Measurements on SrCO3 (Pnma) yield an elastic constant C22 of 153 GPa. By experiment, one obtains for BeAl2O4 (Pnma) an elastic constant C22 of 466 GPa.